- TaSe2 (P63/mmc, 3-layer polytype, powder, 3 K): Lattice constant c (three layers, hexagonal axes) of TaSe2 after the change from 2H to trigonal prismatic 3R (R3m), at 3 K (absolute value; the layer spacing is larger than in 2H, which has c = 12.6524 A for two layers in the same study): value (experimental) 19.121 A
- BiI (C2/m, 300 K): Lattice constant c of alpha-Bi4I4 (C2/m, two layers per cell, monoclinic angle 92.93 deg) at 300 K; it nearly halves to 10.494 A in beta-Bi4I4 (C2/m, one layer per cell, 107.96 deg) at 310 K: value (experimental) 19.976 A
- WO3 (P21/c, film): (200) interplanar spacing of monoclinic WO3 (P21/n axes) doped with a nominal 3 wt% Cr; the undoped film also gives 3.61 A, so no change is seen to 0.01 A: value (experimental) 3.61 A
- GaAs (F-43m, film): Spacing along [001] between successive Ga planes inside the GaAs layers of a (GaAs)28/(AlAs)24 (001) superlattice (28 Ga planes, then 24 Al planes): value (experimental) 2.827 A
- LiCl (Fm-3m, film, 223 K): Lattice constant c of metastable wurtzite-type LiCl (P63mc) at -50 °C; rocksalt LiCl in the same film has a cubic a = 5.0630 Å: value (experimental) 6.118 A
- ZnGeN2 (Pna21, film): Ge-N nearest-neighbour bond length with about one Ge in three replaced by Sn (Ge:Sn = 2:1), uncertainty 0.09 A; unchanged within error from 1.86 A (uncertainty 0.03 A) in Sn-free ZnGeN2: value (experimental) 1.88 A
- RuSe2 (Pa-3, powder, 300 K): Average nearest-neighbour (Ru,Ir)-Se distance with 8% of the Ru in RuSe2 replaced by Ir (nominal 10%), down from 2.4742 A in undoped RuSe2: value (experimental) 2.4722 A
- RuO2 (P42/mnm, powder): Mean Ru-O bond length (six neighbours) in rutile RuO2 with 53% of the Ru replaced by Mn; it is 1.971 A in undoped hydrothermal RuO2 in the same work: value (experimental) 1.979 A
- NiSi (Pmmn, polycrystal, 295 K): Lattice constant a (the longer axis of the pseudo-square plane) of Pmmn NiSi under 44 GPa of quasi-hydrostatic pressure at room temperature, down from 3.2742 A at zero pressure: value (experimental) 3.2066 A
- Bi2TeSe2 (R-3m, powder): Lattice constant a (hexagonal axes) of rhombohedral Bi2Se2Te compressed to 3.4 GPa: value (experimental) 4.1343 A
- MgCl2 (R-3m, film, 2 layers, 115 K): Vertical Cl-Cl spacing across the van der Waals gap between the two Cl-Mg-Cl layers of a 12 A (two-layer) MgCl2(0001) film on Pd(111), uncertainty 0.06 A; smaller than the bulk spacing of 3.22 A: value (experimental) 3.13 A
- P3N5 (Imm2, powder, 295 K): Lattice constant b (the shortest axis, Imm2) of gamma-P3N5 compressed to 9.1 GPa at room temperature, down from 2.61745 A at ambient pressure: value (experimental) 2.601 A
- CoSi (P213): Nearest-neighbour Co-Si bond length in CoSi with 15% of Si replaced by Ge (2.33 A in undoped CoSi): value (experimental) 2.36 A
- InTe (I4/mcm, powder, 80 K): Mean distance from Se to its second shell, the four eight-coordinated In+ atoms, in InTe0.8Se0.2 (20% of Te replaced by Se) at 80 K; uncertainty 0.043 A: value (experimental) 3.526 A
- LaCoO3 (R-3c, powder, 295 K): Site-averaged (Co,Ni)-O bond length at room temperature with 10% of the Co replaced by Ni, up from 1.9311 A in the undoped sample: value (experimental) 1.9338 A
- GaAs (F-43m, film): Strain-corrected cubic lattice constant of the most heavily Se-alloyed GaAs layer; the lattice contracts gradually from the GaAs value as Se supply rises. The Se content, 14.7%, was estimated from this same lattice constant between GaAs and Ga2Se3, not measured independently: value (experimental) 5.6203 A
- Ni3S4 (Fd-3m, powder, 295 K): Fe-S bond length (+/-0.02 A) around Fe substituted for Ni in Ni3S4, with the Fe found on octahedral (6-fold), not tetrahedral, sites; it stays at 2.25-2.26 A in FexNi3-xS4 from x = 0.25 to x = 1: value (experimental) 2.26 A
- RuO2 (P42/mnm, powder): Distance from Co on the Ru site to its two nearest metal neighbours (Ru), along the c axis, in rutile RuO2 with 20% of the Ru replaced by Co (±0.05 Å): value (experimental) 3.05 A
- YVO4 (I41/amd): Lattice constant a of scheelite-type YVO4 (I41/a) at zero pressure; the zircon type (I41/amd) has a = 7.1224 A and c = 6.2913 A: value (experimental) 5.032 A
- BaTiO3 (Pm-3m, 300 K): Zr-O nearest-neighbour bond length (±0.01 Å) in cubic BaTi1-xZrxO3 with 35% of the Ti replaced by Zr; the same at 25% and 30% Zr, and close to the 2.11 Å of BaZrO3: value (experimental) 2.1 A
- TaSe2 (P63/mmc, 40 K): In-plane lattice constant a of 2H-TaSe2 at 40 K under 0.3 GPa of hydrostatic pressure (low-pressure reference point of a compression run): value (experimental) 3.4244 A
- MoN (P63mc, powder): Shortest bond from Mo to the oxygen-bearing 6c anion site in delta-MoN with 10.8% of N replaced by O, averaged over that site's N (86%) and O (14%): value (experimental) 2.1491 A
- Cs (Im-3m): Cubic lattice constant of fcc caesium (Cs-II, formed from bcc Cs under pressure) at about 25 kbar and room temperature, just above the bcc-to-fcc transition; not a zero-pressure value: value (experimental) 6.465 A
- KBe2BO3F2 (R-3c, powder, 295 K): Lattice constant a (hexagonal axes) of the R-3c phase under 10.2 GPa of hydrostatic (not uniaxial) pressure, up from 4.429 A at ambient pressure, while c falls from 37.11 to 30.28 A: value (experimental) 4.44 A
- TaSe2 (P63/mmc, powder, 3 K): In-plane lattice constant a of TaSe2 in the octahedral 1T form (P-3m1 average cell) at 3 K, larger than in the trigonal prismatic 2H form: value (experimental) 3.4703 A
- UAsS (P4/nmm, (001) face, 4.2 K): In-plane period (±0.05 Å) of the square atomic lattice on the As-terminated cleaved (001) surface of UAsS. It is the period itself, not a change, and matches the As-As spacing of the bulk's square As net: value (experimental) 2.74 A
- RuSe2 (Pa-3, nanostructure): Stacking-axis lattice constant c (one layer per cell) of metastable octahedral (1T) RuSe2, in nanosheets holding both 2H and 1T phases; the stable form is cubic pyrite with a = 5.92 Å: value (experimental) 6.29 A
- FeSe2 (Pnnm): Lattice constant a (Pnnm) under 24.4 GPa at room temperature (4.801 A at ambient pressure): value (experimental) 4.555 A
- Na2Mg(CO3)2 (R-3): Hexagonal lattice constant c under 13.66 GPa of hydrostatic pressure at room temperature, down from 16.425 A at zero pressure: value (experimental) 15.212 A
- MnCuAs (P4/nmm, film): Out-of-plane lattice constant c (uncertainty 0.011 A) of tetragonal CuMnAs under tensile biaxial (001) strain: defect-rich film on Si with in-plane a = 3.844 A, about +0.6% (positive is tensile) relative to the relaxed film on GaAs (a = 3.822 A, c = 6.299 A): value (experimental) 6.3 A
- LaNbO4 (C2/c): Length of the two long Nb-O contacts (fifth and sixth oxygen neighbours of Nb) at 1.55 GPa hydrostatic pressure, down from 2.536 A at room pressure (uncertainty 0.020 A): value (experimental) 2.483 A
- GaS (P63/mmc): (004) plane spacing, a quarter of the c axis, of GaS with 75% of its S replaced by Se; up from 3.87 A in undoped GaS: value (experimental) 3.95 A